Bi2Mo0.94W0.06O6 has a 2.56 eV bandgap. The bandgap of Bi3SbO7 is around 2.71 eV. Ag2BiO3 (Eg = 1.25 eV) is a semiconductor. Take the bandgap of beryllium telluride (BeTe) to be 2.8 eV. Be0.6Zn0.4O is characterized by a bandgap of 5.01 eV. Beryllium aluminum oxide is an insulator. Its bandgap is around 9.0 eV. The bandgap of beryllium monosulfide is about 5.5 eV. With a bandgap of 1.61 eV, Cd0.97Be0.03Te is a semiconductor. NbBe2 is a metallic conductor, and has no bandgap. What is the bandgap of CrBe12? It has none, as it is a metal.